Reported measurements

compound, source, value [% of Ga sites]
"LaGaO3 (Pnma, powder): Lowest share of Ga replaced by Al, of the 5, 10 and 15% studied, at which LaGaO3 shows the rhombohedral (R-3c) phase already at room temperature, where the Al-free crystal is orthorhombic (Pbnm)", measured, 10